| Material | $E_g$ (eV) |
|---|---|
| diniobium nitride (Nb₂N) | 0 |
| ytterbium niobate | 4.9 |
| barium bismuth niobate (BaBi₂Nb₂O₉) | 3.3 |
| potassium calcium niobate (KCa₂Nb₃O₁₀) | 3.5 |